Yttrium bismuthide has a band gap of 0 eV. It is a metal. Ir4Si10Y5 has no band gap: it is a metal. Yttrium tetraboride (YB4) is a metal (E_g = 0 eV). How wide is the band gap in diyttrium trichloride (Y2Cl3)? It's around 1.14 eV. Rh3Y7 has no band gap: it is a metal. Another example is yttrium palladium bismuthide, with a band gap of 0.1 eV.